| Compound | Band-gap energy (eV) |
|---|---|
| CsCu5Se3 | 1.4 |
| CsCuPSe3 | 2.44 |
| cesium tribromocuprate(II) (CsCuBr3) | 1.8 |
| CsSnBr2Cl | 2.1 |
| Cs2SnCl5.6Br0.4 | 3.87 |
| CsEuAsS3 | 2.0 |